Table 3. Band gap of some solids
Material	$E_g$ (eV)
U3F12(H2O)	3.8
CsTaWO6	3.5
Cs2Nb4O11	3.7
Sr(SbO3)2	5.0
HoFeO3	2.07
Na2MoO4	4.57